{"formula": "CoAl2O4 (Fd-3m, polycrystal)", "source": "lab-measured", "static permittivity": 9.3}
{"formula": "NbBiO4 (Pnna, with 0.75 wt% of V₂O₅ added, by microwave dielectric measurement, on a polycrystal over 94% dense)", "source": "lab-measured", "static permittivity": 42}
{"formula": "CaWO4 (I41/a, in the basal plane, 4 K)", "source": "lab-measured", "static permittivity": 10}
{"formula": "BaTiO3 (P4mm, in the basal plane)", "source": "lab-measured", "static permittivity": 1980}
{"formula": "Cu3(PO4)2 (P-1, polycrystal)", "source": "lab-measured", "static permittivity": 7.3}
{"formula": "Na0.5Bi0.5WO4 (I41/a, ceramic, tetragonal scheelite)", "source": "lab-measured", "static permittivity": 26}
{"formula": "Be0.21Mg0.79O (Fm-3m, film)", "source": "lab-measured", "static permittivity": 18}
{"formula": "Ba3CoNb2O9 (P-3m1)", "source": "lab-measured", "static permittivity": 31}
{"formula": "La2CoMnO6 (P21/c, ceramic, monoclinic ordered double perovskite, 300 K)", "source": "lab-measured", "static permittivity": 16}
{"formula": "Bi0.5Na0.5Ti0.6Zr0.4O3 (R3c, 295 K)", "source": "lab-measured", "static permittivity": 379}
{"formula": "BaZr0.9Y0.1O2.95 (Pm-3m, film, cubic perovskite, 300 K)", "source": "lab-measured", "static permittivity": 39}
{"formula": "BN (F-43m, 300 K)", "source": "lab-measured", "static permittivity": 7.1}
{"formula": "BaZr(SiO3)3 (P-6c2, polycrystal)", "source": "lab-measured", "static permittivity": 7.7}
{"formula": "CaWO4 (I41/a, along c, 4 K)", "source": "lab-measured", "static permittivity": 8.8}
{"formula": "KBr (Fm-3m, 4.2 K)", "source": "lab-measured", "static permittivity": 4.5}
{"formula": "SiC (F-43m)", "source": "lab-measured", "static permittivity": 9.7}
{"formula": "Mg0.93Zn0.07V2O6 (C2/m, 95.3% dense)", "source": "lab-measured", "static permittivity": 9.3}
{"formula": "PbTi0.7Hf0.3O3 (P4mm, 84% dense, 298 K)", "source": "lab-measured", "static permittivity": 218}